CsTl0.84Cl3 is known to have a band gap of around 2.5 eV.

The conduction band of Cs2SnCl2.68Br3.32 lies 3.55 eV above its valence band.

The valence and conduction bands of CsPbBr1.5Cl1.5 are separated by 2.72 eV.

CsPbBr2.4Cl0.6 is a semiconductor whose band gap is about 2.41 eV.